CsGaSe3 is a semiconductor with a band gap of 2.17 eV. Se (hexagonal) is a semiconductor with a band gap of about 1.8 eV. Cd3Se3O10 is characterized by a band gap of 4.39 eV. It takes 5.27 eV to lift an electron across the band gap of Ge(SeO3)2. CsCdCeSe3 is a semiconductor. Its band gap is 2.4 eV. For CdSe0.4Te0.6, $E_g$ = 1.4 eV. Bi2Se3 has a 0.27 eV band gap. The accepted value for the band gap of RbPAuSe3 is around 1.95 eV. For LuMo6Se8, the band gap is zero. Li2MgSnSe4 is characterized by a band gap of about 2.62 eV.